FeC2(SN)2
Band gap: 3.2 eV

C5H6ClN3O2
Band gap: 2.87 eV

NbC
Band gap: 0 eV

C3H7NO2S
Band gap: 4.68 eV